Gap
- Li0.031Ni0.969O: 3.84 eV
- Li2SrTa2O7: 3.9 eV